With a band gap of 2.8 eV, NaIn0.9Fe0.1O2 is a semiconductor.

Take the band gap of SrIn₂O₄ to be around 3.6 eV.

For GaInO₃, E_g = 3.3 eV.

Take the band gap of NaInS0.5Se1.5 to be around 2.48 eV.

E_g(AuIn₅Te₈) = 0.77 eV.

What is the band gap of Ag₂In₂GeSe₆? It is approximately 1.55 eV.